Reported measurements

## CrBr3 (R-3, film, 73 nm): Ferromagnetic ordering (Curie) temperature of a 73 nm thick CrBr3 flake, taken where the hysteresis disappears; the same as the quoted bulk value
Lab-measured results
value: 37 K

## Te2Pd (P-3m1, polycrystal): Temperature of the first-order structural transition from trigonal to monoclinic (Te-Te dimers form on cooling) in PdTe2 with 55% of the Pd replaced by Au; there is no such transition with 45% Au or less
Lab-measured results
value: 240 K